Band gap
- Sr2Ni0.4Zn0.6TeO6: 3.86 eV
- SrSnP: 0 eV
- SrCl2: 7.5 eV
- Sr2Ni0.6Zn0.4TeO6: 3.8 eV
- Sr3.00N0.92O0.060Sb1.00: 1.15 eV
- SrPb3: 0 eV